Reported measurements

ZrCu (Pm-3m) | experimental | unit cell a = 3.26 Å
CsCdCl3 (P63/mmc) | experimental | unit cell a = 7.4 Å, c = 18.41 Å
Mn3Cu0.85Ni0.15N0.90 (Pm-3m, 295 K) | experimental | unit cell a = 3.91 Å
Li3Ga2 (R-3m) | experimental | unit cell a = 4.37 Å, c = 13.9 Å, 15.3 Å³ per atom